With an energy gap of about 3.15 eV, Sr2GeGa2S6O is a wide-gap material. What is the energy gap of CoGeY? It has none, as it is a metal. The accepted value for the energy gap of CuY3GeS7 is around 2.12 eV. Cu0.735Ga0.71Ge0.285S2 is known to have an energy gap of 2.11 eV. Another example is NaGe3P3, with an energy gap of about 2.06 eV. Ca3Ge13Rh4 is a metal (Eg = 0 eV). For V2GeC, the energy gap is zero. Eg(Bi4Ge3O12) = 4.1 eV. For GeS0.15Se0.85, Eg = 1.21 eV. What is the energy gap of SrPt4Ge12? It has none, as it is a metal.